compound, source, value [at.% Zn]
"Al8Mo3 (C2/m): Solubility limit of Zn in Mo3Al8: the greatest Zn content, in at.% of all atoms, that the phase dissolves in the 450 °C isothermal section of Al-Mo-Zn (the review's text also gives the anneal as 460 °C). It is a measured equilibrium limit, not an energy, and the site Zn takes is not stated", experimental, 13.5
"V (Im-3m, 1273 K): Solid solubility limit of Zn in bcc V at 1000 °C (the most Zn that dissolves at equilibrium; it rises with temperature)", experimental, 3.3
"Zr (P63/mmc, 998 K): Maximum solubility of Zn in hcp alpha-Zr, reached at 725 °C next to bcc beta-Zr(Zn), in atomic percent Zn (±0.3)", experimental, 2.36
"Al2Cu (I4/mcm): Approximate solid solubility limit of Zn in theta-Al2Cu at 550 °C (percent of all atoms), from the measured Al-Cu-Zn isothermal section", experimental, 1